The energy gap of Ca3Pd4Bi8 is 0 eV, as it is metallic. For Ag0.65Bi0.45I2, E_g = 1.5 eV. The energy gap is 1.8 eV in Bi2O2NCN, against 0.2 eV in Bi2Te1.5S1.5. For EuCuBi, the energy gap is zero. The energy gap in Cs4Cd(BiCl6)2 amounts to about 3.2 eV. Cs3(Sb0.43Bi0.57)2Br9 has an energy gap of about 2.11 eV. Take the energy gap of BiBr to be 0.22 eV. For Bi2S3, E_g = 1.3 eV. BiAgOS is a semiconductor whose energy gap is 1.5 eV.